It takes 0.38 eV to lift an electron across the bandgap of NbS3 (P21/m).

NbRe is a metal (Eg = 0 eV).

Take the bandgap of K4Nb6O17 to be approximately 3.3 eV.

With a bandgap of 2.3 eV, Nb2SnO6 is a semiconductor.